Reported measurements

Hf6Al2Pt (P-62m, polycrystal) by measurement -> unit cell a = 7.905 Å, c = 3.344 Å
Ni15Te12Cl10O34 (P-1, 293 K) by measurement -> unit cell 14.78 Å³ per atom
Cu2FeSnSe4 (I-42m) by measurement -> unit cell a = 5.705 Å
Sr2RuO4 (I4/mmm, 100 K) by measurement -> unit cell a = 3.864 Å, c = 12.73 Å
Rb2Li2SiO4 (P-1, powder) by measurement -> unit cell b = 5.647 Å
NaCuO (I4/m) by measurement -> unit cell a = 8.87 Å, c = 4.67 Å, 15.31 Å³ per atom
C2H8N2 (P21/c, 274 K) by measurement -> unit cell a = 5.102 Å, b = 7.197 Å, c = 5.535 Å
VAl(TeO4)2 (P21/c, 298 K) by measurement -> unit cell a = 7.935 Å
Li2Si2O5 (Ccc2, powder) by measurement -> unit cell a = 5.82 Å, b = 14.625 Å, c = 4.781 Å
Er5Pd2In4 (Pbam, polycrystal, 295 K) by measurement -> unit cell c = 3.597 Å
CoCr2O4 (Fd-3m, nanostructure) by measurement -> unit cell a = 8.309 Å
V0.2Ti0.8O2 (P42/mnm) by measurement -> unit cell a = 4.58 Å
Lu4CoB13 (P4/mnc) by measurement -> unit cell a = 7.093 Å, c = 7.594 Å, 10.61 Å³ per atom
Mo0.2Ta0.8Se2 (R3m, 3-layer polytype) by measurement -> unit cell a = 3.418 Å, c = 19.16 Å
LuSeO3F (P-1, powder, 295 K) by measurement -> unit cell a = 6.45 Å, b = 6.846 Å, c = 4.281 Å
C6H14F4S2Sn (P21/c, 120 K) by measurement -> unit cell a = 11.093 Å